Some typical values of the band-gap energy are 0.1 eV for YPdBi, 0 eV for Pd2HfAl, 0 eV for CePd2Ga, 0 eV for PdTl2, 0 eV for ErPd2Sn, 0.05 eV for LaPdBi, 1.83 eV for K2PdCl4, 0 eV for Ta2PdSe6, 0 eV for La3Pd4Si4 and 0 eV for EuPdIn.